VRu is a metal (Eg = 0 eV).

For CaRuO3, the band gap is zero.

What is the band gap of EuRu4Sb12? It has none, as it is a metal.

Ru has no band gap: it is a metal.